Experimental results

As measured, NaCdSb (Pnma, ceramic) is found to have a longitudinal speed of sound of 2.836 km/s. As measured, ZnS (F-43m, from the elastic moduli and density) is found to have a longitudinal speed of sound of 5.4 km/s. As measured, Cu2Ga0.01Ge0.99Se3 (Imm2) is found to have a longitudinal speed of sound of 3.65 km/s. BaSO4 (Pnma, from the elastic moduli and density) was studied experimentally, and its longitudinal speed of sound equals 4.37 km/s. Ti (P63/mmc, polycrystal) was studied experimentally, and its longitudinal speed of sound equals 6.16 km/s. As measured, SrCuSb (P63/mmc, at room temperature, by ultrasonic pulses, on a polycrystal) is found to have a longitudinal speed of sound of 4.24 km/s. As measured, Cu0.4Ag0.6InTe2 (I-42d, 295 K) is found to have a longitudinal speed of sound of 3.395 km/s. As measured, Fe (Im-3m, polycrystal, 300 K) is found to have a longitudinal speed of sound of 5.97 km/s.